Some typical values of the band gap are 0 eV for Pt2Y3 and 2.3 eV for lithium platinate (Li2PtO3).